How wide is the band gap in LaLuO3? It's around 5.6 eV.

How wide is the band gap in LaSeF (P4/nmm)? It's about 2.2 eV.